YbB6 exhibits a band gap of around 0.3 eV. For YbCuAl, the band gap is zero. It takes 2.38 eV to lift an electron across the band gap of Yb2S3. What is the band gap of TeY? It has none, as it is a metal. How wide is the band gap in Y2Ir2O7? It's around 0.4 eV. For Y3Pd, the band gap is zero. With a band gap of around 0.72 eV, Cu3YTe3 is a semiconductor. The conduction band of Y4AlSiNO8 lies 4.56 eV above its valence band. What is the band gap of Bi1.5Sb0.5YO4Cl? It is about 2.1 eV. For Y6Si2.5S14, E_g = 2.4 eV.